formula & method & electron mobility [cm²/(V s)] \\
\hline
Sn1.02Ge0.98O4 (P42/mnm, 110 nm, 7.8e+18 carriers per cm³, Hall, 295 K) & experiment & 24 \\
In4Se3 (Pnnm, polycrystal, 4e+16 carriers per cm³, Hall, 298 K) & experiment & 189 \\